Experimental results

compound, source, Néel temperature [K]
Bi2Fe4O9 (Pbam), experimental, 238
"NdGa3Cu (I4mm, by heat capacity and susceptibility, on a single crystal)", experimental, 3.3
"BiMnVO5 (P-1, roughly, by magnetic susceptibility and heat capacity)", experimental, 11.5
"GdFeO3 (Pnma, of the Fe moments, for Fe)", experimental, 661
"Cd2O7Ru2 (Fd-3m, roughly, from the specific heat)", experimental, 85
YMn6Ge6 (P6/mmm), experimental, 476
NdP (Fm-3m), experimental, 11
"Ca2CuO2Cl2 (I4/mmm, by neutron diffraction, on a single crystal)", experimental, 247
EuC6 (P63/mmc), experimental, 42
"EuGePd (P21/c, give or take 0.5, by magnetic susceptibility)", experimental, 8.5
"Mn2SnS4 (Cmmm, by magnetic measurements)", experimental, 152
"Ce3Ge6Pd20 (Fm-3m, by ultrasonic measurements, on a single crystal)", experimental, 0.75
"Al8Fe4U (I4/mmm, roughly, of the Fe moments, for Fe)", experimental, 150
"HoFe2Ge2 (I4/mmm, of the Ho moments, from the heat capacity, on a single crystal, for Ho)", experimental, 1.1
BaMnO3 (P63cm), experimental, 59
"NpSb (Fm-3m, on a polycrystal)", experimental, 207
"Ce2RhSi3 (P-62c, by susceptibility and heat capacity)", experimental, 6
"NdFeO3 (Pnma, roughly, of the Fe moments, from the heat capacity, for Fe)", experimental, 687
"HoTiSi (P4/nmm, of the Ho moments, for Ho)", experimental, 95
"NdMg3 (Fm-3m, by neutron diffraction)", experimental, 6
"YbAgGe (P-62m, give or take 0.05, by resistivity and heat capacity, on a single crystal)", experimental, 0.95
"Cu6Gd (Pnma, from susceptibility and magnetisation, on a single crystal)", experimental, 16
Pd2SnU2 (P4/mbm), experimental, 41
"Ho4FeGa12 (Im-3m, of the Ho moments, from the magnetic susceptibility's maximum, on flux-grown crystals, for Ho)", experimental, 9
"AlDy (Pbcm, by magnetisation measurements)", experimental, 20
"EuGe12Pt4 (Im-3, by specific heat, on a polycrystal)", experimental, 1.78
"Na3Fe(PO4)2 (C2/c, roughly, by heat capacity and susceptibility, on a polycrystal)", experimental, 10.4
"CePdZn (Pnma, from magnetic data)", experimental, 3.2
"CrN (Fm-3m, on heating, from the electrical resistivity, on a polycrystal)", experimental, 286
"AgSe2Yb (P212121, roughly, from the specific heat)", experimental, 1.8
"Ni(HO)2 (P-3m1, by magnetometry)", experimental, 24.8
"Gd2SO2 (P-3m1, from the specific heat's peak, on a polycrystal)", experimental, 5.5